MnC2(SN)2 exhibits a bandgap of 4.2 eV.

C18H14N2O2S2 is a semiconductor. Its bandgap is 2.46 eV.